What is the bandgap of Ti₃GeC₂? It has none, as it is a metal.

The valence and conduction bands of Ge₃₀P₁₆Te₈ are separated by 0.62 eV.

Tantalum digermanide (TaGe₂) is a metallic conductor, and has no bandgap.

The bandgap of Ga₄Pb₄GeS₁₂ is approximately 2.35 eV.

YbAgGe has a bandgap of 0 eV. It is a metal.

Lanthanum monogermanide (LaGe) is a metallic conductor, and has no bandgap.

The accepted value for the bandgap of KYGeS₄ is about 3.15 eV.

The bandgap of Pb0.97Ge0.03Se is about 0.25 eV.

What is the bandgap of Pr₂Rh₃Ge₅? It has none, as it is a metal.

With a bandgap of 2.62 eV, Nd₄(GeS₄)₃ is a semiconductor.